Values from experiment

| compound | value [bohr], lab-measured |
|---|---|
| Fe (Fm-3m, film): Wigner-Seitz radius of ferromagnetic high-moment fcc-type Fe (2-4 monolayers on Cu(001)), larger than the 2.653 bohr of low-moment antiferromagnetic films on the same substrate | 2.705 |